The conduction band of Cu6PS5Br lies 2.2 eV above its valence band.

Plutonium monophosphide is a metal ($E_g$ = 0 eV).

With a band gap of 8.1 eV, yttrium phosphate (YPO4) is an insulator.

The band gap of cobalt diphosphide is 0.34 eV.